[experimental] ZnCu2SnSe4 (I-4, powder): Slope of the lattice constant c against the weighed fraction x of Se replaced by S in as-synthesised Cu2ZnSn(SxSe1-x)4, from a linear fit over x = 0 to 1 with c = 11.343 Å at x = 0 (negative: c shrinks as S is added): value = -0.504 Å per unit S fraction x